Table 6. Band gap of some solids
Material	$E_g$ (eV)
CsCuZrS3	1.42
Cs2Au2Br6	1.6
CsBr	7.3
Cs2PbI2Cl2	3.04
Cs2Te	3.3
Cs2Mo12Se14	0